For Te₂Pd, the gap is zero. PbBi₄Te₇ is a narrow-gap material with a gap of approximately 0.2 eV. The valence and conduction bands of Ce₂Te₃ are separated by 1.2 eV. The conduction band of Cu₂Ga₄Te₇ lies 1.04 eV above its valence band. BeTe has a wider gap (2.8 eV) than Cs₂TeI₆ (1.5 eV). Sr₂CaTeO₆'s gap is approximately 3.75 eV. The conduction band of Rb₂TeI₆ lies 1.43 eV above its valence band. CuTlTe₂ has a 0.9 eV gap. Take the gap of AuTeI to be about 0.9 eV.